Some typical values of the band gap are 0 eV for Zr3Bi, 0 eV for GaZr2, 0.43 eV for Fe0.17ZrSe2 and 1.1 eV for zirconium triselenide.